Reported measurements

[experimental] Fe (Im-3m): Spontaneous volume magnetostriction of bcc Fe, (V ferromagnetic - V paramagnetic)/V paramagnetic, positive when ferromagnetic order expands the crystal; the smaller of Ridley and Stuart's two values (published values disagree in size and sign): value = 3.3 x 10^-3 (relative volume change)